In2FeS3.6Se0.4 has a band gap of 1.33 eV. Ga0.2In0.8Sb is known to have a band gap of 0.23 eV.